Cu0.68Ag0.3InTe2 has a 0.9 eV band gap. InTe possesses a band gap of 0.22 eV.